The band gap is 2.6 eV in trinickel tellurate, against 1.08 eV in PbIn₆Te₁₀. For Ba₂TeO, Eg = 2.93 eV. PbTe0.65Se0.35 has a band gap of 0.3 eV. BiPdTe has no band gap: it is a metal. Ytterbium telluride (YbTe) is known to have a band gap of 1.8 eV.